NpNiSi₂ is a metallic conductor, and has no band gap. Sr₂Si₅N₈ is a wide-gap material with a band gap of 4.68 eV. For Ag₂ZnSiS₄, the band gap is 3.28 eV. Os₂Si₃ is a semiconductor. Its band gap is about 2.3 eV. The band gap in Li₂CdSiS₄ amounts to about 3.76 eV. The band gap of IrSiZr is 0 eV, as it is metallic. Consider SiC (α), which has a band gap of 3.0 eV. IrSi₃ has no band gap: it is a metal. ReSi1.75 (Eg = 0.15 eV) is a narrow-gap material. Si's band gap is around 1.12 eV.